Ca0.98Mg0.02TiO3's bandgap is about 3.44 eV. LaMgZn2 is metallic, so its bandgap is 0 eV. Sr2Mg(BO3)2 and Mg3Al2Si3O12 have bandgaps of 7.21 and 8.7 eV, respectively. Going from magnesium silicon arsenide to cesium magnesium triiodide, the bandgap rises from 1.83 eV to 4.8 eV. Mg(ScSe2)2 has a bandgap of 2.3 eV. Cu2MgSn3S8 is known to have a bandgap of about 1.65 eV. The bandgap of magnesium fluoride is 12.2 eV. Consider trimagnesium diarsenide (Mg3As2), which has a bandgap of about 2.6 eV.